PtCo is a metal, with no energy gap. The valence and conduction bands of Sr2CoGe2S6O are separated by around 2.77 eV. How wide is the energy gap in Ba2CoWO6? It's 2.46 eV. Co2MnGa is metallic, so its energy gap is 0 eV.